{"formula": "Ti (P63/mmc): Change in the lattice constant a of hcp titanium (quenched alpha' martensite) per atomic percent of Cr in solid solution; negative means that a shrinks as Cr is added", "source": "experimental", "value [1e-3 nm per at% Cr]": -0.26}